{"formula": "DyRu2Si2 (I4/mmm, for Dy, 1.6 K)", "source": "experimental", "ordered moment [μB]": 10}
{"formula": "FePd3 (Fm-3m, for Fe)", "source": "experimental", "ordered moment [μB]": 2.98}
{"formula": "CrI2 (Cmc21, powder, for Cr, 8 K)", "source": "experimental", "ordered moment [μB]": 2.95}
{"formula": "FeNi3 (Pm-3m, for Fe)", "source": "experimental", "ordered moment [μB]": 2.75}
{"formula": "Cs3Fe2Cl9 (P63/mmc, at 1.6 K, by neutron diffraction, on a powder, for Fe)", "source": "experimental", "ordered moment [μB]": 4.23}
{"formula": "CoAl2O4 (Fd-3m, powder, spinel, for Co, 3 K)", "source": "experimental", "ordered moment [μB]": 1.9}
{"formula": "CeInPd2 (P63/mmc, for Ce)", "source": "experimental", "ordered moment [μB]": 0.11}
{"formula": "LaV0.16Cr0.84Ge3 (P63/mmc, hexagonal perovskite type, for Cr, 2 K)", "source": "experimental", "ordered moment [μB]": 0.59}
{"formula": "Ta2Co4O9 (P-3c1, for Co, 15 K)", "source": "experimental", "ordered moment [μB]": 2.74}
{"formula": "NiO (Fm-3m, at 2 K, by neutron diffraction, on a powder, for Ni)", "source": "experimental", "ordered moment [μB]": 1.94}
{"formula": "Mn3.1Ge0.9 (I4/mmm, for Mn, 295 K)", "source": "experimental", "ordered moment [μB]": 1.9}
{"formula": "CsCr0.94Fe0.06F4 (P-62m, for Cr, 1.5 K)", "source": "experimental", "ordered moment [μB]": 1.66}
{"formula": "CeIrAl4Si2 (P4/mmm, powder, tetragonal KCu4S3 type, for Ce, 3.2 K)", "source": "experimental", "ordered moment [μB]": 1.41}
{"formula": "Co(AsO3)2 (P-31m, powder, for Co)", "source": "experimental", "ordered moment [μB]": 2.66}
{"formula": "MnB2 (P6/mmm, powder, for Mn)", "source": "experimental", "ordered moment [μB]": 2.6}
{"formula": "Cu4O3 (I41/amd, on Cu²⁺, the only magnetic site, by neutron diffraction, on a natural single crystal, for Cu)", "source": "experimental", "ordered moment [μB]": 0.46}
{"formula": "Nd2Zr2O7 (Fd-3m, powder, cubic pyrochlore, for Nd)", "source": "experimental", "ordered moment [μB]": 0.8}
{"formula": "LaFeAsO (Cmme, powder, orthorhombic, SDW antiferromagnetic, for Fe)", "source": "experimental", "ordered moment [μB]": 0.35}
{"formula": "TbNiC2 (Amm2, for Tb, 16 K)", "source": "experimental", "ordered moment [μB]": 6.8}
{"formula": "CeMn2Ge0.4Si1.6 (I4/mmm, for Mn, 6 K)", "source": "experimental", "ordered moment [μB]": 2.12}
{"formula": "FeGe (P213, for Fe)", "source": "experimental", "ordered moment [μB]": 1}
{"formula": "MnPt3 (Pm-3m, for Mn, 77 K)", "source": "experimental", "ordered moment [μB]": 3.6}
{"formula": "LaNb2MnClO7 (P4/mmm, powder, for Mn)", "source": "experimental", "ordered moment [μB]": 4.5}
{"formula": "Dy0.5Y0.5MnO3 (P63cm, for Dy, 1.6 K)", "source": "experimental", "ordered moment [μB]": 3.1}
{"formula": "Fe2.057Ge0.943O4 (Fd-3m, for Fe)", "source": "experimental", "ordered moment [μB]": 3}
{"formula": "Pr2CuO4 (I4/mmm, at a low temperature, by neutron scattering, for Cu)", "source": "experimental", "ordered moment [μB]": 0.4}
{"formula": "Mn3SnC (Pm-3m, powder, cubic antiperovskite, for Mn)", "source": "experimental", "ordered moment [μB]": 2.4}
{"formula": "Ba2ScRuO6 (Fm-3m, powder, for Ru, 3 K)", "source": "experimental", "ordered moment [μB]": 2.04}
{"formula": "Ni0.95Mn0.05 (Fm-3m, for Ni)", "source": "experimental", "ordered moment [μB]": 0.584}
{"formula": "Sr2ErRuO6 (P21/c, powder, for Er, 4.2 K)", "source": "experimental", "ordered moment [μB]": 4.59}
{"formula": "DyRh2Si2 (I4/mmm, give or take 1, below 52 K, by neutron diffraction, on a powder, for Dy)", "source": "experimental", "ordered moment [μB]": 9.9}
{"formula": "SrFe2As2 (Fmmm, orthorhombic antiferromagnetic, for Fe, 10 K)", "source": "experimental", "ordered moment [μB]": 1.07}